Experimental results

composition, source, unit cell
Li13Si4 (Pbam), measured, "a = 7.99 Å, b = 15.21 Å, c = 4.43 Å, 15.83 Å³ per atom"